The valence and conduction bands of Li4CdGe2S7 are separated by 3.6 eV. The band gap in Cu3GdS3 amounts to around 1.62 eV. It takes around 1.29 eV to lift an electron across the band gap of RuS1.92. Zr0.2Ti0.8S3 is characterized by a band gap of 1.19 eV. Consider AgCdAsS3, which has a band gap of about 2.2 eV. Cu2Sn0.5Si0.5S3 is a semiconductor whose band gap is approximately 1.4 eV. The conduction band of Cd2Hg2Br2S2 lies around 2.41 eV above its valence band. Cu0.68Ga0.64Ge0.35S2 is a semiconductor whose band gap is about 2.3 eV. E_g(FeAsS) = 0.78 eV. Rb2Sn4S9 has a 2.56 eV band gap.